InPS4 has an energy gap of 3.44 eV.

RbPbPSe4 possesses an energy gap of 2.07 eV.

The conduction band of IrP2 lies around 1.1 eV above its valence band.

It takes 1.3 eV to lift an electron across the energy gap of LiCdP.